It takes 2.5 eV to lift an electron across the forbidden gap of dialuminum tritelluride (Al2Te3). Cd0.908Zn0.092Te has a 1.56 eV forbidden gap. Manganese telluride (MnTe) has a wider forbidden gap (1.3 eV) than CoGeTe (0.6 eV). With a forbidden gap of 2.31 eV, lithium gallium telluride (LiGaTe2) is a semiconductor. The forbidden gap in HfS1.81Te0.19 amounts to 0.88 eV. Ta4Pd3Te16 has a forbidden gap of 0 eV. It is a metal. With a forbidden gap of 2.42 eV, ZnSe0.91Te0.09 is a semiconductor. For SrGa2Te4, $E_g$ = 0.93 eV. The conduction band of Li2ZrTeO6 lies around 4.06 eV above its valence band.